Ga0.2In1.8Se3
Band-gap energy: 1.98 eV

Nb2Se3
Band-gap energy: 0 eV

Cd0.56Mg0.44Se
Band-gap energy: 2.7 eV

KAgPSe3
Band-gap energy: 2.39 eV